Laboratory data

composition	value (experimental) [A]
CdTe (F-43m): Ga-Te nearest-neighbour bond length for dilute Ga on the Cd site in CdTe (shorter than the host Cd-Te bond of 2.81 A)	2.64
InN (P63mc, film): Mean Ga-N nearest-neighbour bond length with 22.2% of the In in InN replaced by Ga (uncertainty 0.02 A; the In-N bond of pure InN is 2.15 A)	1.98
Fe2O3 (R-3c): Hexagonal lattice constant c of hematite at a hydrostatic pressure of 9.5 GPa, down from 13.7477 A at ambient pressure	13.518
CoPt (P4/mmm, powder): Lattice constant a (two-atom P4/mmm cell) of L1_0 CoPt in its ferromagnetic state, moments along c; an absolute value, not a difference between magnetic states	2.677
CdO (Fm-3m, powder): Bowing parameter of the cubic lattice constant of Cd1-xCaxO over x = 0 to 1, from a quadratic fit in x; given as a magnitude, with the lattice constant lying below the linear Vegard's-law line	0.03088
Mg (P63/mmc, powder, 300 K): Lattice constant c of hcp Mg under a pressure of 9.2 GPa at 300 K (about 5.21 A at zero pressure)	4.91
Pt (Fm-3m): Cubic lattice constant of fcc Pt compressed to 10.06 ± 0.30 GPa (ruby scale, helium medium) at room temperature, down from 3.92268 A at ambient pressure	3.8808
CaGeO3 (P-1): Mean cation-oxygen bond length of the mixed tetrahedral site T1 (79.1% Ge, 20.9% Si) in wollastonite-type CaGeO3 with 15% of the Ge replaced by Si	1.703
AlHO2 (Pmn21, 295 K): Lattice constant normal to the n glide (b in both P21nm and standard Pmn21) at 3.16 GPa, down from 4.2259 A at ambient pressure	4.1875
NbO2 (I41/a, powder): Lattice constant a of alpha-NbO2 at a pressure of 5.6 GPa, where it coexists with beta-NbO2 (down from 13.7000 A at ambient pressure)	13.587
AgBr (Fm-3m): Cubic lattice constant a of rocksalt AgBr under a pressure of 7.9 GPa, down from 5.7721 A at zero pressure	5.5203
Al2O3 (C2/m, powder): Mean cation-oxygen bond length at the 4-fold (tetrahedral) site, averaged over Al and Ga, in monoclinic Al1.3Ga0.7O3 (35% of Al replaced by Ga); it lengthens with Ga content, to 1.816 A at 90% Ga	1.789
Mg3BN3 (P63/mmc, powder): Shortest Mg-N bond to the isolated nitride ion after the change from hexagonal P63/mmc to the high-pressure orthorhombic Pmmm phase; it lengthens from 2.040 A in P63/mmc as the ion's coordination rises from 5 to 6	2.056
GaN (P63mc, film): Approximate displacement of Ca atoms from the Ga site in as-implanted GaN (1e15 Ca per cm2), ascribed to complexes with implantation defects; after annealing at 1100 degC the Ca sits on the exact Ga site	0.2
C22H14 (P-1, powder): Lattice constant b (longer axis in the herringbone layer) of pentacene at 1.99 GPa hydrostatic pressure, down from 7.813 A at ambient pressure	7.383
La2Mn3Cu9P7 (P-6, 173 K): Mn-As bond length at the pnictogen site with 3 Cu and 6 Mn neighbours when all P is replaced by As (end member La2Mn3Cu9As7, not a dilute dopant), at 173 K; longer than the 2.6816 A Mn-P bond at that site in La2Mn3Cu9P7	2.7646
HgS (P3221, powder): Lattice constant c of cinnabar under a pressure of 0.3 GPa (the value itself, not a change)	9.472
W (Pm-3n, film): Cubic lattice constant of W in the bcc (alpha) phase, 2 atoms per cell, in place of the A15 (Pm-3n, beta) phase, 8 atoms per cell, for which the same study measured 5.05 to 5.08 A	3.1728
GeTe (Fm-3m, 293 K): Lattice constant c of the Pnma phase (GeTe-III, beta-GeSe type, 4 formula units per cell) that forms from rocksalt GeTe under pressure, measured at 18.8 GPa	5.698
TaC (Fm-3m, (001) face): Rumpling of the first layer of TaC(001): height of the C atoms above the Ta atoms along the surface normal (positive means C lies further out)	0.2
CaGeO3 (P-1): Mean cation-oxygen bond length of the mixed tetrahedral site T2 (79.4% Ge, 20.6% Si) in wollastonite-type CaGeO3 with 15% of the Ge replaced by Si	1.702
LaNbO4 (C2/c, powder, I2/c setting, 293 K): Lattice constant a in the body-centred I2/c setting (not the standard C2/c a) of LaNbO4 with 25% of Nb replaced by Sb, at 20 °C	5.4785
AlHO2 (Pmn21, 295 K): Lattice constant along the twofold screw axis (a in P21nm, c in standard Pmn21) at 7.85 GPa, down from 4.7202 A at ambient pressure	4.64
CdO (Fm-3m, powder, 295 K): Nearest-neighbour Cd-O distance in CdO with 90% of the Cd replaced by Ca, at room temperature (2.347 A in pure CdO)	2.386
RuSe2 (Pa-3, nanostructure): In-plane lattice constant a of metastable layered RuSe2, reported as the same for the trigonal prismatic (2H) and octahedral (1T) phases, in nanosheets holding both; annealing at 600 °C turns them into cubic pyrite RuSe2 with a = 5.92 Å	3.42
MnTe (P63/mmc, powder, 250 K): Lattice constant a of antiferromagnetic MnTe at 250 K under 0.5 GPa hydrostatic pressure: 4.126 A, down from 4.139 A at ambient pressure and 250 K	4.126
LaAlO3 (Pm-3m): Lattice constant a of cubic LaAlO3 compressed to a hydrostatic pressure of 31.47 GPa	3.6423
BaO2 (I4/mmm, powder, 300 K): Lattice constant c of the high-pressure Cmmm phase of BaO2 (Z=2, O-O dumbbells along a), formed from I4/mmm, measured at 49.4 GPa and room temperature	3.0424
NbN (P63mc, powder): Lattice constant c of NbN in the hexagonal epsilon phase (P63/mmc, four formula units per cell) at ambient conditions; the value of that phase itself, not a difference from wurtzite	11.25
NiSbS (P213, powder, 295 K): Sb–Se bond length in the anion pair when Se replaces all of the S in NiSbS (isostructural end member NiSbSe, not a dilute dopant), at room temperature	2.665
BaTiO3 (P63/mmc, 6-layer polytype, powder): Fe-Ti distance across the shared octahedral face for Fe3+ on the Ti(2) site in 6H BaTiO3 with 10% of Ti replaced by Fe, annealed at 1500 C	2.59
NiO (R-3m, powder): Cubic rock-salt cell edge of NiO with a nominal 3.1% of Ni replaced by Li, down from 4.17 A undoped	4.168